Laboratory data

compound & method & unit cell \\
\hline
NaSrCo2F7 (Fd-3m, 100 K) & experiment & a = 10.545 Å \\
ZrScCo2 (Pm-3m, 300 K) & experiment & a = 3.178 Å \\
CsTbZnSe3 (Cmcm, 153 K) & experiment & a = 4.151 Å, b = 15.785 Å, c = 10.963 Å, 29.93 Å³ per atom \\
Ba2YOsO6 (Fm-3m, powder, cubic ordered double perovskite, 3.5 K) & experiment & a = 8.344 Å \\